Some typical values of the band gap are 1.96 eV for Ga0.995B0.005Se and 0 eV for dinickel boride (Ni2B).